CeIrSn is a metallic conductor, and has no band gap. TiIrSb is known to have a band gap of about 2.4 eV. UPt₄Ir is a metal, with no band gap. EuIr₂ is a metal, with no band gap. For IrSiY, the band gap is zero. Nb₃Ir is a metal, with no band gap.